| Material | E_g (eV) |
|---|---|
| YbPd2Si2 | 0 |
| LaSi5 | 0 |
| Ir4Lu5Si10 | 0 |
| SiBiTe3 | 0.25 |
| Lu2SiO5 | 6.6 |
| Cr3Si | 0 |
| Be3Al2Si6O18 | 8.9 |
| Cu2SiS3 | 2.56 |
| Si2Sb2Te5 | 0.62 |
| SrAlSiH | 0.63 |